The band gap is 2.39 eV for KAgPSe3 and 1.39 eV for CdTl2SnSe4.